Experimental results

According to lab measurements, CaMg(CO3)2 (R-3) has a bulk modulus of 94 GPa. In the laboratory, Sr3Ir2O7 (I4/mmm, powder, 298 K) shows a bulk modulus of 157 GPa. According to lab measurements, RbBr (Pm-3m, extrapolated to zero pressure, where this structure is unstable, at 300 K, by x-ray diffraction under compression, on a polycrystal) has a bulk modulus of 16.3 GPa. According to lab measurements, FeSi (P213, powder, B20) has a bulk modulus of 172 GPa. According to lab measurements, Ca2N (R-3m, powder) has a bulk modulus of 45 GPa. According to lab measurements, SmVO4 (I41/amd, powder) has a bulk modulus of 129 GPa. According to lab measurements, CsH (Fm-3m) has a bulk modulus of 8.1 GPa. In the laboratory, In2O3 (R-3c, powder) shows a bulk modulus of 176 GPa. According to lab measurements, Pt (Fm-3m) has a bulk modulus of 278 GPa. In the laboratory, ThGeO4 (I41/amd, powder, zircon, 300 K) shows a bulk modulus of 184 GPa. In the laboratory, BaFeO3 (Pm-3m, powder) shows a bulk modulus of 120 GPa. In the laboratory, TiFeO3 (R-3) shows a bulk modulus of 177 GPa.